NiMoO4 (C2/m) possesses a bandgap of 2.2 eV.

The bandgap in Li0.031Ni0.969O amounts to around 3.84 eV.

What is the bandgap of Yb2Ni12P7? It has none, as it is a metal.

For NiPSe3, Eg = 1.2 eV.